Fe3Si5Y2 is a metal, with no band gap. The accepted value for the band gap of copper(I) ferrite (CuFeO2) is 1.5 eV. The accepted value for the band gap of Ba2FeBiS5 is about 1.28 eV. Ho(FeGe)2 has no band gap: it is a metal.